Values from experiment

CoRuFeGe (F-43m, 5 K) by measurement -> saturation moment per atom 1.25 μB
Cr2CdSe4 (Fd-3m, powder) by measurement -> saturation moment per atom 0.8571 μB
Ba2MnReO6 (Fm-3m) by measurement -> saturation moment per atom 0.391 μB
La5CoRe3O16 (P-1, powder, 2 K) by measurement -> saturation moment per atom 0.052 μB
Er2Co12As7 (P63/m, powder, 1.8 K) by measurement -> saturation moment per atom 0.9095 μB
HoAl2 (Fd-3m, 4 K) by measurement -> saturation moment per atom 2.973 μB
Fe0.51Co0.49 (Im-3m, nanostructure, 5 K) by measurement -> saturation moment per atom 2.304 μB
YCo5 (P6/mmm, 4 K) by measurement -> saturation moment per atom 1.333 μB
La2MnNiO6Pb0.1 (P21/c, 10 K) by measurement -> saturation moment per atom 0.5149 μB
BiCu3Cr4O12 (C2/m, powder, A-site ordered quadruple perovskite, low-temperature charge-disproportionated phase) by measurement -> saturation moment per atom 0.25 μB
Co1.75Mn0.25FeGe (Fm-3m, 5 K) by measurement -> saturation moment per atom 1.395 μB
DyAgSb2 (P4/nmm, in the basal plane, 2 K) by measurement -> saturation moment per atom 2.525 μB
Eu2SrBi2S4F4 (I4/mmm, 5 K) by measurement -> saturation moment per atom 0.7223 μB
EuTiO3 (I4/mcm, film, perovskite) by measurement -> saturation moment per atom 1.34 μB
Y2CrSbO7 (Fd-3m, powder, pyrochlore, Cr/Sb disordered) by measurement -> saturation moment per atom 0.2355 μB
TbMn6Sn6 (P6/mmm, HfFe6Ge6-type hexagonal, 2 K) by measurement -> saturation moment per atom 0.3077 μB
Sm2MnNiO6 (P21/c, polycrystal, 5 K) by measurement -> saturation moment per atom 0.556 μB
MnGePd (P-62m, powder, 6 K) by measurement -> saturation moment per atom 1.167 μB
Ba2NaOsO6 (Fm-3m) by measurement -> saturation moment per atom 0.02 μB
Mn2.02V1.076Al0.904 (Fm-3m, 5 K) by measurement -> saturation moment per atom 0.455 μB
GdMn2Si2 (I4/mmm, tetragonal ThCr2Si2-type, 5 K) by measurement -> saturation moment per atom 0.9 μB
Na3Cr(PO4)2 (C2/c, powder, 1.6 K) by measurement -> saturation moment per atom 0.2071 μB
Ni0.751Fe0.249 (Fm-3m, 2 K) by measurement -> saturation moment per atom 1.226 μB
Co2MnGa (Fm-3m, L21 full Heusler) by measurement -> saturation moment per atom 1 μB
SmOs4Sb12 (Im-3, filled skutterudite, LaFe4P12-type, 0 K) by measurement -> saturation moment per atom 0.005118 μB
CrTe1.5 (P-31c, 5 K) by measurement -> saturation moment per atom 0.72 μB
CoFe1.5Cr0.5O4 (Fd-3m, 5 K) by measurement -> saturation moment per atom 0.416 μB
EuCu1.82Sb2 (P4/nmm, in the basal plane, 1.8 K) by measurement -> saturation moment per atom 1.382 μB
CoFeMnSi (F-43m, 5 K) by measurement -> saturation moment per atom 1.012 μB
CrO2 (P42/mnm, film, rutile, 35 K) by measurement -> saturation moment per atom 0.64 μB
URh6Ge4 (P-6m2, 2 K) by measurement -> saturation moment per atom 0.1264 μB
LaCoAsO (P4/nmm, powder, tetragonal ZrCuSiAs-type layered oxypnictide) by measurement -> saturation moment per atom 0.07 μB